composition, source, value [% of In sites]
"In2O3 (Ia-3, film): Solubility limit of Fe on the In sites of a sputtered In2O3 film: the Fe content above which the lattice constant stops falling and a second phase appears", measured, 20